Y₂C₂Br₂ has a gap of 0 eV. It is a metal. Al₂Y is a metal, with no gap. Y₃Ru₄Ge₁₃ has a gap of 0 eV. It is a metal. Xenon is characterized by a gap of 9.3 eV. Tungsten(IV) selenide (WSe₂) has a gap of 1.2 eV. Ba₂WO₅ is a wide-gap material whose gap is 3.9 eV.